How wide is the band gap in Hg0.8Cd0.2Te? It's approximately 0.17 eV.

ZnTe has a 2.26 eV band gap.

Pt3Te4 is metallic, so its band gap is 0 eV.

What is the band gap of ZrGeTe4? It is 0.5 eV.

With a band gap of 1.3 eV, MnTe is a semiconductor.

Another example is ZnGa2Te4, with a band gap of 1.35 eV.